GdRh2Si2 has no band gap: it is a metal. Co4Sc5Si10 is a metallic conductor, and has no band gap. Dicobalt silicide is a metal (Eg = 0 eV). The accepted value for the band gap of silicon monoarsenide (SiAs) is around 1.45 eV.